For Ca2CdP2, the band gap is 1.98 eV. CdAs2 is known to have a band gap of 1.0 eV. $E_g$(CdTl2Se4) = 0.84 eV. Zn0.11Cd0.89Se is a semiconductor. Its band gap is 1.82 eV. With a band gap of about 1.2 eV, Cu2CdGeSe4 is a semiconductor. The accepted value for the band gap of Hg0.8Cd0.2Te is 0.17 eV.